Reported measurements

TiS2 (P-3m1, film, 1 layer, ARPES) was studied experimentally, and its band gap equals 1.0 eV.

As measured, Pb0.97Ag0.03Se (Fm-3m, film, optical band gap) is found to have a band gap of 0.26 eV.

InAgS2 (Pna21, polarized electroreflectance, 300 K) was studied experimentally, and its band gap equals 1.98 eV.

Pb3P2S8 (P213, powder, cubic acentric Pb3P2S8, UV-Vis diffuse reflectance, 300 K) was studied experimentally, and its band gap equals 2.4 eV.

As measured, Ga2Se3 (F-43m, derivative of the reflectance spectrum, 295 K) is found to have a band gap of 1.92 eV.

As measured, GaAs0.72Sb0.28 (F-43m, nanostructure, zinc blende, micro-photoluminescence, 300 K) is found to have a band gap of 1.03 eV.

Zn0.95Y0.05O (P63mc, film, optical absorption edge) was studied experimentally, and its band gap equals 3.18 eV.

Hf0.982Co0.018S2 (P-3m1, optical absorption edge, 295 K) was studied experimentally, and its band gap equals 2.11 eV.

As measured, Ag0.65Bi0.45I2 (R-3m, powder, CdCl2-type rhombohedral, UV-visible absorption) is found to have a band gap of 1.5 eV.

As measured, Ti0.77Ge0.23O2 (P42/mnm, diffuse reflectance) is found to have a band gap of 3.03 eV.

Ba1.812H2.618Br (P-3m1, diffuse reflectance) was studied experimentally, and its band gap equals 3.1 eV.

As measured, PbBiO2I (I4/mmm, absorption edge in diffuse reflectance at ambient pressure) is found to have a band gap of 2.2 eV.

Zn0.99Sb0.01O (P63mc, film, optical transmission, 295 K) was studied experimentally, and its band gap equals 3.26 eV.

As measured, Bi2Pd(SeO3)4 (P21/c, powder, diffuse reflectance absorption edge) is found to have a band gap of 2.06 eV.

LaPdBi (F-43m, polycrystal, thermal activation of resistivity above room temperature) was studied experimentally, and its band gap equals 0.05 eV.

Pb3.0SBr1.2I2.8 (P21/m, monoclinic Pb3SBrI3 type, diffuse reflectance) was studied experimentally, and its band gap equals 2.26 eV.

As measured, BP (F-43m) is found to have a band gap of 2.1 eV.

As measured, SmInO3 (Pnma, ceramic, orthorhombic perovskite, diffuse reflectance spectroscopy) is found to have a band gap of 4.12 eV.

SbSBr (Pnma) was studied experimentally, and its band gap equals 2.22 eV.

As measured, MnSiN2 (Pna21, powder, diffuse reflectance) is found to have a band gap of 3.5 eV.

Pb0.97Ge0.03Se (Fm-3m, infrared diffuse reflectance, 295 K) was studied experimentally, and its band gap equals 0.25 eV.

As measured, Cu8SiS6 (Pmn21, film, phase matching PDF 00-039-1198, photoluminescence) is found to have a band gap of 1.84 eV.

As measured, GaAs0.56Sb0.44 (F-43m, photoluminescence peak, 77 K) is found to have a band gap of 0.91 eV.

As measured, Nb2Cu3O8 (P-1, film, 145 nm, UV-vis absorption edge, 295 K) is found to have a band gap of 2.5 eV.

CsBa2Nb3O10 (P4/mmm, powder, diffuse reflectance) was studied experimentally, and its band gap equals 3.25 eV.

CdCu2SnS4 (I-42m) was studied experimentally, and its band gap equals 1.38 eV.

As measured, LiTaO3 (R3c, powder, UV-vis diffuse reflectance) is found to have a band gap of 4.8 eV.

As measured, MnO (Fm-3m) is found to have a band gap of 3.6 eV.

GeS (Pnma, orthorhombic layered alpha-GeS, optical absorption, 0 K) was studied experimentally, and its band gap equals 1.69 eV.

GdFe2BiO6 (Pnma, UV-vis absorption) was studied experimentally, and its band gap equals 1.8 eV.

GaSe (P-6m2, monolayer, scanning tunnelling spectroscopy) was studied experimentally, and its band gap equals 3.5 eV.

Sr3GeOSe4 (Pca21, powder, orthorhombic antiperovskite-type, diffuse reflectance spectroscopy) was studied experimentally, and its band gap equals 3.52 eV.